Table 6. Energy gap of some solids
Material	Eg (eV)
Al2CdSe4	2.95
Cd0.89Mn0.11Te	1.75
CdGeAs2	0.53
CsCdBr3	4.1
BaCd2P2	1.46
CdGeP2	1.8
CdBr2	4.5
CdSb	0.45
K2Au4CdS4	2.79
K6CdTe4	2.51